Table 5. Forbidden gap of some solids
Material	$E_g$ (eV)
Gd3Al5O12	5.87
CuAlSe2	2.67
ThNi2Al3	0
MgAl2S4	4.14
NaAl11O17	6.0
AgAlO2	2.95
AlAs	2.16
CuAl0.5Ga0.5O2	2.84
Al1.04In0.96P2	2.3
CeAl2	0